Bandgap
- Li2In2GeSe6: 2.3 eV
- Li4GeS4: 4.13 eV
- Li2HgSnSe4: 1.93 eV
- Li2In2SiSe6: 2.54 eV
- Li3TaO4: 4.65 eV
- Li2B4O7: 10.1 eV
- LiBr: 7.6 eV
- LiNb0.25Ta0.75O3: 4.18 eV
- LiEuPSe4: 2.0 eV
- LuI3: 4.2 eV